| Compound | E_g (eV) |
|---|---|
| Na2Nb4O11 | 3.6 |
| Cs2NaInCl6 | 4.9 |